{"formula": "SmPtIn (P-62m)", "source": "measured", "unit cell": "a = 7.59 Å, c = 3.954 Å"}
{"formula": "Na2Ti2Sb2O (I4/mmm)", "source": "measured", "unit cell": "a = 4.144 Å, c = 16.561 Å"}
{"formula": "Sc3InB (Pm-3m)", "source": "measured", "unit cell": "a = 4.56 Å"}
{"formula": "YFeB4 (Pbam, 100 K)", "source": "measured", "unit cell": "c = 3.409 Å"}
{"formula": "LiB3H18N5 (P21/c, 123 K)", "source": "measured", "unit cell": "8.68 Å³ per atom"}
{"formula": "Ca5Au2 (C2/c)", "source": "measured", "unit cell": "a = 16.857 Å, b = 6.809 Å, c = 7.746 Å"}
{"formula": "CsVO3 (Pbcm)", "source": "measured", "unit cell": "a = 5.393 Å, b = 12.249 Å, c = 5.786 Å, 19.11 Å³ per atom"}
{"formula": "H10C4NClO (P21/c, 213 K)", "source": "measured", "unit cell": "8.91 Å³ per atom"}
{"formula": "MgTm2Se4 (Fd-3m, powder, normal spinel)", "source": "measured", "unit cell": "a = 11.485 Å"}
{"formula": "Zn12Pt7 (Pbam)", "source": "measured", "unit cell": "a = 6.94 Å, b = 28.79 Å, c = 2.76 Å, 14.51 Å³ per atom"}
{"formula": "CsNpAgS3 (Cmcm, 100 K)", "source": "measured", "unit cell": "c = 10.442 Å"}
{"formula": "Cs3Cu2I5 (Pnma)", "source": "measured", "unit cell": "a = 10.174 Å, b = 11.653 Å, c = 14.362 Å, 42.57 Å³ per atom"}
{"formula": "CsCSN (Pnma)", "source": "measured", "unit cell": "a = 7.978 Å, b = 6.332 Å, c = 8.332 Å"}
{"formula": "RhF4 (Fdd2, powder)", "source": "measured", "unit cell": "c = 5.63 Å"}
{"formula": "C4H6 (C2/m, powder, 5 K)", "source": "measured", "unit cell": "a = 7.159 Å, b = 6.455 Å, c = 4.078 Å"}
{"formula": "SrCaPb (Pnma)", "source": "measured", "unit cell": "a = 8.509 Å, b = 5.189 Å, c = 9.74 Å, 35.84 Å³ per atom"}
{"formula": "CH (P-4n2, 15 K)", "source": "measured", "unit cell": "a = 7.662 Å, c = 9.183 Å, 8.42 Å³ per atom"}
{"formula": "H4NF (R3c)", "source": "measured", "unit cell": "a = 8.508 Å, c = 16.337 Å, 7.11 Å³ per atom"}
{"formula": "SiSbPt (Pbca)", "source": "measured", "unit cell": "a = 6.313 Å, b = 6.335 Å, c = 11.395 Å, 18.99 Å³ per atom"}
{"formula": "YAlO3 (Pnma, powder)", "source": "measured", "unit cell": "c = 5.18 Å"}
{"formula": "TiOCl (Pmmn, orthorhombic undistorted)", "source": "measured", "unit cell": "a = 3.786 Å, c = 8.045 Å"}
{"formula": "Tl1.88Mo6Se6 (P63/m)", "source": "measured", "unit cell": "a = 8.934 Å, c = 4.494 Å"}
{"formula": "BaNiO3 (P63mc)", "source": "measured", "unit cell": "a = 5.631 Å, c = 4.808 Å, 13.20 Å³ per atom"}
{"formula": "Zr2Al3 (Fdd2)", "source": "measured", "unit cell": "a = 9.601 Å, b = 13.91 Å, c = 5.578 Å"}
{"formula": "Y3MnAu5 (R-3, 293 K)", "source": "measured", "unit cell": "a = 8.49 Å, c = 18.144 Å, 20.97 Å³ per atom"}
{"formula": "CsK2Sb (Fm-3m, film)", "source": "measured", "unit cell": "a = 8.61 Å"}
{"formula": "H4C6SBr2 (P21/c, 173 K)", "source": "measured", "unit cell": "14.62 Å³ per atom"}
{"formula": "CuC3N7H2 (P21/c, 296 K)", "source": "measured", "unit cell": "10.47 Å³ per atom"}
{"formula": "CsCu2Br3 (Cmcm)", "source": "measured", "unit cell": "a = 9.871 Å, b = 12.348 Å, c = 5.813 Å, 29.52 Å³ per atom"}
{"formula": "VO2 (Pnma)", "source": "measured", "unit cell": "b = 2.916 Å"}
{"formula": "P3N5 (Imm2, powder)", "source": "measured", "unit cell": "a = 2.613 Å"}
{"formula": "SmHO (Fm-3m)", "source": "measured", "unit cell": "a = 5.466 Å"}